For Cu₂OSeO₃, Eg = 2.5 eV. Cu₃Pd is a metallic conductor, and has no band gap. Cu₂ZnSiSe₄ is known to have a band gap of 2.2 eV. CuGe₂Hf is a metal (Eg = 0 eV). Cu(NCS)₂ has a 1.3 eV band gap. RbHfCuS₃ is characterized by a band gap of 1.7 eV.